Reported measurements

In the laboratory, C12H12ISSi (P-1, 293 K) shows a unit cell of 12.0 Å³ per atom. According to lab measurements, LiFe6Ge5 (R-3m) has a unit cell of a = 5.05 Å, c = 43.64 Å, 13.4 Å³ per atom. According to lab measurements, NbH13C6S3F6 (P21/c, 120 K) has a unit cell of 11.1 Å³ per atom. According to lab measurements, KNa2YSi6O15 (Imma) has a unit cell of a = 8.55 Å, b = 14.97 Å, c = 10.62 Å, 13.6 Å³ per atom.